Mn₂Au is metallic, so its band gap is 0 eV. BeAu has a band gap of 0 eV. It is a metal. RbPAuSe₃ possesses a band gap of 1.95 eV. Cs₃AuP₂Se₈ is characterized by a band gap of 2.24 eV.